Some typical values of the band-gap energy are 0 eV for RhTe2, 0 eV for CeRh3C, 0 eV for Sc3Rh, 0 eV for TiRh3, 0 eV for AsRh and 0 eV for RhGe4.